Cerium(III) telluride is characterized by a band gap of 1.2 eV. The band gap in PbSe0.5Te0.5 amounts to 0.3 eV.